ZnSiAs₂ is known to have a band gap of around 1.7 eV.

Ga0.878In0.122As0.113Sb0.887 is a semiconductor. Its band gap is 0.58 eV.

For As0.7P0.3, the band gap is approximately 0.28 eV.

Take the band gap of AgHgAsS₃ to be around 1.9 eV.

SrNi₅As₃ is a metal ($E_g$ = 0 eV).

CaNi₂As₂ is a metal, with no band gap.